UCoAl is a metallic conductor, and has no energy gap. UGa₅Ni is metallic, so its energy gap is 0 eV. UPt₂Sn has no energy gap: it is a metal. AlPtU is a metallic conductor, and has no energy gap. It takes about 3.17 eV to lift an electron across the energy gap of cesium hexachlorouranate(IV) (Cs₂UCl₆). UPS has no energy gap: it is a metal. The energy gap of UCuSn is 0 eV, as it is metallic. UFe₂Si₂ is a metallic conductor, and has no energy gap. What is the energy gap of UPd₂In? It has none, as it is a metal. Uranium has no energy gap: it is a metal.